The energy gap in GeSe₂ amounts to 2.5 eV.

Sr₂MnGe₂OS₆ is a wide-gap material with an energy gap of 3.2 eV.

For RuSi0.5Ge0.5, the energy gap is about 0.2 eV.

Y₃Ru₄Ge₁₃ is metallic, so its energy gap is 0 eV.

GeV₄S₈ (F-43m) and NaGe₃P₃ have energy gaps of 0.3 and 2.06 eV, respectively.